Table 8. Bandgap of some solids
Material	Eg (eV)
yttrium nitride	1.5
YMo₆Se₈	0
yttrium nickel manganite	1.68
SrY₂S₄	3.1
yttrium hypocarbide (Y₂C)	0
yttrium (Y)	0
yttrium tetraboride (YB₄)	0
Y₂InSbO₇	2.62
Ba₃Y₄O₉	5.59
yttrium diboride	0